Band gap
- Sr₂CaMoO₆: 2.7 eV
- CuAlGaO₄: 1.87 eV
- Ba₃(VO₄)₂: 3.8 eV
- lanthanum titanium trioxide (LaTiO₃): 0.2 eV
- CeV₂BiO₈: 1.69 eV
- lithium indium oxide: 4.0 eV
- BaLa₂Ti₃O₁₀: 3.33 eV
- C₁₄H₁₄N₂O₂: 2.5 eV
- Ba₂MgMoO₆: 2.7 eV
- tritin tetraoxide: 2.9 eV